composition & method & value [fractional coordinate] \\
\hline
MgV2O4 (Fd-3m, powder, the setting, 298 K): Oxygen 32e coordinate (x,x,x) at 25 degC in MgVFeO4, i.e. MgV2O4 with half of the V replaced by Fe, in the setting with V/Fe at 16c (0,0,0) and Mg at 8b; uncertainty 0.0008, against 0.2411(4) in unsubstituted MgV2O4 & experiment & 0.2402 \\